Bandgap
- CsGeB3O7: 5.76 eV
- MnB2: 0 eV
- ErB4Rh4: 0 eV
- Cs3BAs2: 1.8 eV
- YCrB4: 0.2 eV
- Bi(BO2)3: 4.55 eV
- GdAl3(BO3)4: 7.08 eV
- Pb2BO3Br: 3.33 eV
- RbZn2BO3Cl2: 6.26 eV
- BS: 3.1 eV